Cu0.635Ga0.62Ge0.375S2
Band gap: 2.29 eV

Cu2SiS3
Band gap: 2.56 eV

Cu3AsSe4 (I-42m)
Band gap: 0.88 eV

Cu3Au
Band gap: 0 eV